Laboratory data

K0.4Ni0.2Mn0.8O2 (Cmcm, powder, orthorhombic P2 layered oxide) was studied experimentally, and its unit cell equals a = 2.89 Å, b = 5 Å, c = 12.79 Å. As measured, NaTiSi2O6 (P-1, 170 K) is found to have a unit cell of 10.9 Å³ per atom. BaZrS3 (Pnma, distorted perovskite (GdFeO3 type), Pnma setting, 100 K) was studied experimentally, and its unit cell equals a = 7.06 Å, b = 9.96 Å, c = 7 Å. As measured, Na (P63/mmc, 5 K) is found to have a unit cell of a = 3.77 Å, c = 6.15 Å, 37.8 Å³ per atom. PrFe4Cu3O12 (Im-3, 100 K) was studied experimentally, and its unit cell equals a = 7.39 Å, 10.1 Å³ per atom. As measured, ZrMn6Ge5.6Ga0.4 (P6/mmm) is found to have a unit cell of a = 5.15 Å, c = 8.13 Å. As measured, Rb2P3 (Fmmm) is found to have a unit cell of a = 9.01 Å, b = 9.64 Å, c = 14.63 Å, 31.8 Å³ per atom. La2O3 (Ia-3, powder) was studied experimentally, and its unit cell equals a = 11.4 Å. As measured, Al2Au (Fm-3m, film) is found to have a unit cell of a = 5.99 Å. As measured, NdHSO5 (P21/c, 293 K) is found to have a unit cell of 11.4 Å³ per atom. As measured, KCeSiS4 (P21/m) is found to have a unit cell of 25.1 Å³ per atom. As measured, Na3ErCl6 (P21/c) is found to have a unit cell of a = 6.85 Å, b = 7.25 Å. V2NiSe4 (C2/m) was studied experimentally, and its unit cell equals 17.4 Å³ per atom. As measured, Sr1.5La0.5RhO4 (I4/mmm, K2NiF4-type, average tetragonal cell, 300 K) is found to have a unit cell of a = 3.9 Å, c = 12.67 Å. As measured, C8SOF8 (P21/c, 100 K) is found to have a unit cell of 13.3 Å³ per atom. U2Cu2As3O (P4/nmm) was studied experimentally, and its unit cell equals a = 3.91 Å, c = 17.92 Å. RbYbS2 (R-3m) was studied experimentally, and its unit cell equals a = 3.99 Å, c = 22.72 Å. As measured, CdH8C6N6O6 (P21/c, 298 K) is found to have a unit cell of 10.6 Å³ per atom. As measured, LiFe0.3Mn1.7O4 (Fd-3m) is found to have a unit cell of a = 8.25 Å. As measured, ErCuMg2 (Pmma, polycrystal) is found to have a unit cell of a = 13.46 Å, b = 3.72 Å, c = 13.78 Å. Sc3FeC4 (Immm, 293 K) was studied experimentally, and its unit cell equals a = 3.37 Å, b = 4.38 Å, c = 12.1 Å, 11.2 Å³ per atom. CrSbO4 (P42/mnm) was studied experimentally, and its unit cell equals c = 3.04 Å. LaB2ClO4 (P-1) was studied experimentally, and its unit cell equals 13.5 Å³ per atom. As measured, H8C5SO3 (P-1, 293 K) is found to have a unit cell of 9.6 Å³ per atom. Hg4ZnGa2Te8 (F-43m) was studied experimentally, and its unit cell equals a = 12.37 Å. Ba7Ru4Br2O15 (R-3m) was studied experimentally, and its unit cell equals a = 5.8 Å, c = 52.87 Å, 18.3 Å³ per atom. Ga2Sn2S5 (Pna21) was studied experimentally, and its unit cell equals a = 12.41 Å, b = 6.22 Å, c = 10.88 Å, 23.3 Å³ per atom. Ni0.995Al0.005O (Fm-3m, film) was studied experimentally, and its unit cell equals a = 4.16 Å. C12H16Cl2CuN4O8 (P-1, 296 K) was studied experimentally, and its unit cell equals 10.0 Å³ per atom. As measured, C6H5O2N3 (P212121, 296 K) is found to have a unit cell of a = 4.02 Å, b = 6.91 Å, c = 23.1 Å, 10.0 Å³ per atom. LuPO4 (I41/amd, 298 K) was studied experimentally, and its unit cell equals a = 6.79 Å, c = 5.96 Å, 11.4 Å³ per atom. As measured, H4C6S2IN (P212121, 295 K) is found to have a unit cell of a = 5.21 Å, b = 9.53 Å, c = 16.52 Å, 14.6 Å³ per atom.